AuIn₅Te₈
Band gap: 0.77 eV

FeTe₂
Band gap: 0.92 eV

TeO₂
Band gap: 3.8 eV

AgTlTe₂
Band gap: 0.6 eV